Laboratory data

| composition | value [K], measured |
|---|---|
| CrSBr (Pmmn, film, 2 layers): Neel temperature (ferromagnetic layers coupled antiferromagnetically) of a two-layer (001) sheet of CrSBr; the bulk value is 132 K | 140 |
| CrO2 (P42/mnm, powder): Antiferromagnetic Néel temperature with V replacing 50% of the Cr (undoped CrO2 is ferromagnetic below 396 K) | 14 |
| Eu(SiPd)2 (I4/mmm, film, 24 nm, (001) face): Temperature of a resistivity and Hall anomaly, tentatively ascribed to magnetic (possibly antiferromagnetic) ordering, in a 24 nm (001) EuPd2Si2 film clamped to MgO; nearly independent of thickness (19 K at 46 and 64 nm). No magnetization was measured | 18 |
| VO2 (P42/mnm, powder): Temperature of the structural transition between rutile VO2, stable above it, and the V-V dimerised monoclinic phase, mean of heating (357.08 K) and cooling (315.06 K), with no Zr (undoped reference of a Zr-doped series) | 336.07 |
| CrTe2 (P-3m1, film, 1 layer): Néel temperature of a single CrTe2 layer, which orders as a zigzag antiferromagnet whereas the bulk is ferromagnetic | 140 |
| In2Se3 (P61): Temperature to which alloying with Ga2Se3 raises the transition of gamma-In2Se3 into the high-temperature In2Se3 form, from 1005 K without Ga (invariant temperature of the Ga2Se3-In2Se3 phase diagram; Ga on In sites stabilises the gamma phase) | 1125 |
| BaTiO3 (R3m, powder): Temperature of the rhombohedral-to-orthorhombic ferroelectric transition with 5% of Ti replaced by Hf (x = 0.05), up from 205 K without Hf | 260 |
| SnPSe3 (P21/c): Ferroelectric Curie temperature (paraelectric P21/c to polar phase on cooling, second order) of SnPSe3 with 78% of the Se replaced by S; it rises with S content | 296.1 |
| Fe2B (I4/mcm): Ferromagnetic Curie temperature of (Fe1-xCox)2B with all Fe replaced by Co (x = 1, Co2B), reached by a monotonic fall from Fe2B | 426 |
| FeRh (Pm-3m, film, 3.7 nm, (001) face): Temperature of the transition between the ferromagnetic (above) and antiferromagnetic (below) phases in a 3.7 nm uncapped (001) FeRh film on MgO, on cooling in 0.1 T; the transition is 170 K wide (bulk is at about 370 K) | 298 |
| CuGeO3 (Pmma): Onset temperature of short-range spin-Peierls order (dimerization of the Cu chains) in CuGeO3 with 2.8% of the Cu replaced by Mg, against 13.3 K for long-range order undoped | 8.5 |
| Nb3CrS6 (P6322): Chiral helimagnetic ordering temperature of CrxNb3S6 with 1.8% of the Cr missing (x = 0.982). It equals that at x = 0.992 and is the highest of the series; more Cr vacancies lower it | 133 |
| Ni (Fm-3m): Curie temperature of pure fcc nickel: ferromagnetic (parallel spins) below it, paramagnetic above | 631 |
| Fe (Fm-3m): Ferromagnetic Curie temperature of disordered fcc Fe-Ni at its maximum over composition, near 70 at.% Ni | 880 |
| MnNiSb (F-43m): Ferromagnetic Curie temperature of NiMnSb with no Cu, the reference for Cu substitution on the Ni site | 750 |
| Nb3Sn (Pm-3n, polycrystal): Superconducting transition temperature (approximate) with 10% of the Sn replaced by Al, nominal Nb3Al0.1Sn0.9: the maximum of the Nb3Sn-Nb3Al series, slightly above the 18.2 K that the source gives for pure Nb3Sn | 18.4 |
| CeRhIn5 (P4/mmm, film, 120 nm): Antiferromagnetic Néel temperature of a 120 nm (001) CeRhIn5 film on MgF2(001), lowered from 3.8 K in bulk. The authors think in-plane compression by the substrate (a = 0.4625 nm against 0.4656 nm for bulk CeRhIn5) the likely cause; the retained strain is not stated | 3.5 |
| FeSe (P4/nmm, film): Approximate magnetic ordering temperature (probably antiferromagnetic) of a metallic, one-unit-cell film of hexagonal NiAs-type FeSe, inferred indirectly from the onset of photoemission band shifts on cooling | 300 |
| Fe3GeTe2 (P63/mmc, powder): Ferromagnetic Curie temperature of Fe2.96GeTe2, with 0.04 vacancies per formula unit on the 11-fold Fe(2) site | 226 |
| CaFe(SiO3)2 (C2/c, powder): Curie-Weiss temperature of the paramagnetic state, fitted above about 100 K; the positive sign means that ferromagnetic coupling dominates, although the crystal orders antiferromagnetically | 40.2 |
| NiO (R-3m, film): Néel temperature (antiferromagnetic order) of NiO under biaxial tension in the cubic (001) plane, with in-plane 4.200 Å and out-of-plane 4.163 Å against 4.178 Å and 523 K in bulk. The authors attribute the drop to point defects as well as strain | 481 |
| Ta3Sn (Pm-3n, powder): Superconducting transition temperature of A15 TaV2Sn (V replacing two thirds of the Ta in Ta3Sn), lowered from 6.4 K in Ta3Sn made the same way | 2.8 |
| Bi2Te3 (R-3m): Ferromagnetic Curie temperature of Bi1.96Mn0.04Te3 (Mn on 2% of Bi sites); no transition was seen with Mn on 1% of Bi sites or fewer | 9 |
| NaFeAs (P4/nmm, powder): Antiferromagnetic (spin-density-wave) ordering temperature with nominally 20% of Na sites vacant (Na0.8FeAs), against 45 K for stoichiometric NaFeAs | 43 |